Measured properties

SrCoO3 (Pm-3m, on a bulk sample) | measured | net moment 2.5 μB per formula unit
Fe5PB2 (I4/mcm, with about 12% of the phosphorus replaced by boron, at 2 K, by magnetometry, on a single crystal) | measured | net moment 8.6 μB per formula unit
Fe4N (Pm-3m, from magnetisation measurements) | measured | net moment 8.86 μB per formula unit
U3Fe2Ge7 (Cmmm, at 2 K, by magnetisation measurements, on a single crystal) | measured | net moment 3.3 μB per formula unit